Values from experiment

[lab-measured] EuLuCuSe3 (Cmcm, powder): unit cell = a = 4.04 Å, b = 13.37 Å, c = 10.4 Å
[lab-measured] Ba5B4(O5F)2 (C2/c): unit cell = a = 20.73 Å, b = 7.12 Å, c = 8.59 Å
[lab-measured] CsF (Fm-3m, 293 K): unit cell = a = 6.02 Å
[lab-measured] LiV5H18N2O19 (P-1, 293 K): unit cell = 9.3 Å³ per atom